Ag8SnSe6 possesses a bandgap of 0.82 eV.

Cu2ZnSnS0.92Se3.08 is a semiconductor whose bandgap is around 1.19 eV.

The bandgap of CsSnBr2Cl is 2.1 eV.

For NaSn0.5Mn0.5S2, the bandgap is about 0.7 eV.

The accepted value for the bandgap of AgInSnSe4 is approximately 0.94 eV.

Sn (white) is a metallic conductor, and has no bandgap.